tungstia
Band gap: 2.7 eV

zirconium tungstate
Band gap: 4.0 eV

Bi2Mo0.94W0.06O6
Band gap: 2.56 eV

tungsten(IV) sulfide (WS2)
Band gap: 1.35 eV